Another example is sodium bromate, with a forbidden gap of 4.85 eV. Antimony sulfobromide (SbSBr) has a forbidden gap of 2.22 eV. The forbidden gap in Cs3Bi1.34Sb0.66Br9 amounts to 2.49 eV. Potassium tetrabromopalladate (K2PdBr4) exhibits a forbidden gap of 1.82 eV.